Another example is tin(IV) selenide, with a bandgap of about 1.0 eV.

How wide is the bandgap in Cs2HgSn3S8? It's about 2.72 eV.

Ti6Sn5 is a metal, with no bandgap.

Ca3Ir4Sn13 is a metallic conductor, and has no bandgap.

How wide is the bandgap in Tl2SnSe3? It's around 1.3 eV.

SnS1.4Se0.6 is characterized by a bandgap of 1.65 eV.